The valence and conduction bands of BaGa₂SiS₆ are separated by approximately 3.75 eV. BaBiBS₄ has an energy gap of about 2.34 eV. BaGe₂ is a semiconductor. Its energy gap is 1.0 eV. Ba₃Lu₄O₉ is known to have an energy gap of approximately 5.64 eV. The conduction band of Ba₃GeS₅ lies around 3.0 eV above its valence band. For Ba₂YGaTe₅, the energy gap is 1.08 eV. For BaAl₂B₂O₇, the energy gap is about 6.19 eV. The accepted value for the energy gap of Ba₂TeO is 2.93 eV. Another example is Ba₃In₂O₆, with an energy gap of approximately 2.8 eV. What is the energy gap of BaIn₂O₄? It is approximately 2.8 eV.